Table 5. Bandgap of some solids
Material	E_g (eV)
Rb2TiCu2S4	2.19
thorium monosulfide	0
tungsten disulphide (WS2)	1.35
BiCuSO	1.07
Hf2Se3S	1.35
Tl2Sn(AsS3)2	1.68
KSbP2S6	2.9
chromium sesquisulfide (Cr2S3)	0.9
Cu4SnS4	0.92
SnMo6S6Se2	0